Values from experiment

Researchers measured Cs2Co3S4 (Ibam) and found that its unit cell is a = 5.71 Å, b = 11.23 Å, c = 13.88 Å, 24.7 Å³ per atom.
When K3Cu3P2 (R-3m) is measured, the unit cell is a = 5.72 Å, c = 19.93 Å, 23.5 Å³ per atom.
When Cs2AgBiBr6 (Fm-3m, film) is measured, the unit cell is a = 11.26 Å.
When Na9CrMo6O24 (R-3c, 298 K) is measured, the unit cell is a = 14.71 Å, c = 19.18 Å, 15.0 Å³ per atom.
Researchers measured CsHIF7 (P-1, 120 K) and found that its unit cell is a = 5.3 Å, b = 8.16 Å, c = 8.44 Å.
Researchers measured CsCrI3 (P63/mmc) and found that its unit cell is a = 8.11 Å, c = 6.92 Å.
When La0.7Y0.25Eu0.05AlO3 (R-3c) is measured, the unit cell is a = 5.33 Å, c = 13.06 Å.
Researchers measured Sc2Ni12P7 (P-6) and found that its unit cell is a = 9.01 Å, c = 3.59 Å, 12.0 Å³ per atom.
Researchers measured SrCuO2 (P4/mmm, film) and found that its unit cell is c = 3.45 Å.
When Ag4SN2O2 (Pna21) is measured, the unit cell is a = 10.42 Å, b = 5.78 Å, c = 8.95 Å, 15.0 Å³ per atom.
Researchers measured Yb6N8O49 (P-1, 298 K) and found that its unit cell is 15.4 Å³ per atom.
Researchers measured SmFe2Al10 (Cmcm) and found that its unit cell is c = 9.04 Å.
When Ti5Ge3 (P63/mcm, polycrystal) is measured, the unit cell is a = 7.56 Å, c = 5.22 Å.
When GdAu3Al7 (R-3c, 295 K) is measured, the unit cell is a = 8.04 Å.
When Ga(IO3)3 (P63, 290 K) is measured, the unit cell is a = 9.09 Å, c = 5.29 Å.
Researchers measured Rb2U3I4O20 (P-1) and found that its unit cell is 16.9 Å³ per atom.